Cs2Sn2IBr5
Bandgap: 1.71 eV

SnI2
Bandgap: 2.4 eV

CsI3
Bandgap: 1.79 eV

Rb2TeI6
Bandgap: 1.43 eV